| Crystal | $E_g$ (eV) |
|---|---|
| Ca2Os2O7 | 0.24 |
| osmium (Os) | 0 |